Co2Nb is a metal (E_g = 0 eV). NiCo2S4 has no gap: it is a metal. LaCoAsO is metallic, so its gap is 0 eV. For CoGe, the gap is zero. PtCo is a metallic conductor, and has no gap. What is the gap of CoLu3? It has none, as it is a metal. How wide is the gap in CoSb3? It's 0.23 eV. Co2MnGa is a metallic conductor, and has no gap. SrCo2Al9 is a metallic conductor, and has no gap. BiCoO3 has a gap of 1.7 eV.